La₅Cu₆O₄S₇
Band gap: 2.0 eV

Cu₂ZnSiS₄
Band gap: 3.04 eV

Au₃Cu
Band gap: 0 eV

CuInTe₂
Band gap: 0.95 eV